| Crystal | Eg (eV) |
|---|---|
| CsIn0.33W1.67O6 | 3.5 |
| CsHfCuSe₃ | 1.2 |